The accepted value for the band gap of Ca2NiOsO6 is 0.33 eV.

The conduction band of CaTiO3 lies around 3.5 eV above its valence band.

CaCl2's band gap is 10.5 eV.

KCa2Nb3O10 possesses a band gap of about 3.5 eV.